Cu₂GeSe₃
Energy gap: 0.78 eV

Cu1.1Al0.9Se1.9
Energy gap: 2.61 eV

Se (hexagonal)
Energy gap: 1.8 eV

K₂ZnSe₂
Energy gap: 3.4 eV

GeS0.63Se0.37
Energy gap: 1.42 eV

Nb₅Se₄
Energy gap: 0 eV